| formula | unit cell, lab-measured |
|---|---|
| NdZnAsO (P4/nmm, powder) | a = 4.03 Å, c = 8.949 Å |
| CuMn3As2 (Pnma) | a = 13.133 Å, b = 3.823 Å, c = 7.352 Å |
| K2PtC2 (P-3m1, powder, 4 K) | a = 5.094 Å, c = 5.227 Å |
| Zn2TiO4 (Fd-3m) | a = 8.471 Å |
| Al0.92B0.08N (P63mc) | c = 4.97 Å |
| DyO (Fm-3m, film, 10 nm, in the basal plane) | a = 4.88 Å |
| Ca3Fe2Si3O12 (Ia-3d, 200 K) | a = 12.056 Å, 10.95 Å³ per atom |
| Li2CoW2O8 (P-1) | 10.49 Å³ per atom |